In0.28Ga0.72N (P63mc, 110 nm, along c, 300 K) was studied experimentally, and its thermal conductivity equals 2.7 W/(m K).
As measured, CsCu2I3 (Cmcm, polycrystal, 98% dense, 300 K) is found to have a thermal conductivity of 0.18 W/(m K).
Ag8GeS6 (Pna21, polycrystal, 303 K) was studied experimentally, and its thermal conductivity equals 0.28 W/(m K).
NaCl (Fm-3m, 295 K) was studied experimentally, and its thermal conductivity equals 6.3 W/(m K).
HfTe5 (Cmcm, along b, 295 K) was studied experimentally, and its thermal conductivity equals 0.41 W/(m K).
LiGaS2 (Pna21, along a, 296.5 K) was studied experimentally, and its thermal conductivity equals 8.4 W/(m K).
As measured, AgP2 (P21/c, polycrystal, subtracted, 295 K) is found to have a thermal conductivity of 1.2 W/(m K).
As measured, KI (Fm-3m, 300 K) is found to have a thermal conductivity of 2.6 W/(m K).
As measured, Pb0.7Sn0.3Te0.9Se0.1 (Fm-3m, subtracted, 295 K) is found to have a thermal conductivity of 0.58 W/(m K).
Cs1.9Sn1.025I6 (Fm-3m, subtracted, 300 K) was studied experimentally, and its thermal conductivity equals 0.27 W/(m K).
Cd0.89Zn0.11Se (P63mc, 295 K) was studied experimentally, and its thermal conductivity equals 2.9 W/(m K).
CaO (Fm-3m, 300 K) was studied experimentally, and its thermal conductivity equals 27 W/(m K).